CdLa₂S₄ is a semiconductor whose band gap is 2.6 eV.

Calcium lanthanum sulphide (CaLa₂S₄) is known to have a band gap of about 2.7 eV.

Cu₃YS₃'s band gap is around 1.78 eV.

The accepted value for the band gap of AgHgPS₄ is about 2.63 eV.